Measured properties

Q: What unit cell has been measured for Nd(Al5Fe)2 (Cmcm, powder, 295 K)?
A: a = 9.015 Å, b = 10.216 Å, c = 9.079 Å.